As0.19P0.81
Band-gap energy: 0.2 eV

RuAs₂
Band-gap energy: 0.8 eV

PtAs₂
Band-gap energy: 0.5 eV

B₁₂As₂
Band-gap energy: 3.47 eV

AsI₃(S₈)₃
Band-gap energy: 2.31 eV

Ga0.832In0.168As0.134Sb0.866
Band-gap energy: 0.56 eV